The bandgap of tetraindium tritelluride is approximately 0.48 eV.

The bandgap of BiGaTeO6 is 3.49 eV.